How wide is the gap in Lu₃NbO₇? It's 3.8 eV. The gap is 4.1 eV in bismuth germanate, against 0.12 eV in EuCu₃Fe₄O₁₂. Bi₂BrIO₂ is a semiconductor with a gap of 1.86 eV. It takes 6.8 eV to lift an electron across the gap of NH₄H₂PO₄. The conduction band of bismuth stannate lies 2.75 eV above its valence band. The accepted value for the gap of dilithium tungstate (Li₂WO₄) is 4.1 eV. The gap of PbO (tetragonal) is approximately 1.9 eV. For neptunium, the gap is zero. For trinickel phosphide (Ni₃P), the gap is zero.